The conduction band of In0.99Ga0.01As lies 0.41 eV above its valence band.

Take the band gap of Ga0.832In0.168As0.134Sb0.866 to be approximately 0.56 eV.

E_g(Ar) = 14.2 eV.

The band gap of TaAl is 0 eV, as it is metallic.